Strontium hafnium oxide is characterized by an energy gap of about 6.1 eV.

Strontium orthotitanate (Sr₂TiO₄) is a wide-gap material. Its energy gap is 3.52 eV.

Strontium boride is a semiconductor with an energy gap of 1.0 eV.

Sr₂Cu(ClO)₂ is known to have an energy gap of about 2.0 eV.